Values from experiment

| formula | value [GPa], experimental |
|---|---|
| BI3 (P63/m): Pressure at which, on compression, hexagonal molecular BI3 undergoes a first-order transition to a phase whose iodine atoms form a face-centred-cubic lattice | 6.2 |
| In2Au (Fm-3m): Pressure at which AuIn2 turns amorphous on compression, having kept its fluorite (CaF2) structure up to 23 GPa with steadily broadening diffraction lines | 24 |